Measured properties

| composition | value [degC], measured |
|---|---|
| Cd (P63/mmc): Critical temperature for chemical ordering of hcp Cd with 74.8 at.% of the Cd replaced by Mg: hexagonal Mg3Cd (D019) superlattice forms below it, disordered hcp solid solution above (the two coexist between 140 and 155 °C) | 155 |
| LiTaO3 (R3c, polycrystal): Ferroelectric Curie temperature of Mg-doped LiTaO3 of nominal composition Li0.92Mg0.23Ta0.92O3 (Mg replacing both Li and Ta); higher than the roughly 660 °C quoted for undoped stoichiometric LiTaO3 | 710 |